The band gap in BiCoO3 amounts to about 1.7 eV.

Li2CoSn3S8 (Eg = 1.36 eV) is a semiconductor.

Y3Co is a metal, with no band gap.

Zr2Co is a metallic conductor, and has no band gap.

CoSb3 (Eg = 0.23 eV) is a narrow-gap material.

CeCoSi3 is a metal, with no band gap.

The band gap of CoSb2 is about 0.17 eV.

CoPS is a narrow-gap material whose band gap is 0.4 eV.

The band gap of PuCoGa5 is 0 eV, as it is metallic.

Eg(CoC2(SN)2) = 3.2 eV.